Fe2TiO5
Band gap: 2.2 eV

Ti3S
Band gap: 0 eV

Gd4Ti(SeO)4
Band gap: 0.38 eV

KTiAsO5
Band gap: 3.29 eV

RbTiPO5
Band gap: 3.35 eV

Sr3Ti2O7
Band gap: 3.2 eV

Ti3N4
Band gap: 0.93 eV

SrLa2Ti3O10
Band gap: 3.14 eV

TiRh
Band gap: 0 eV

Ti3Al
Band gap: 0 eV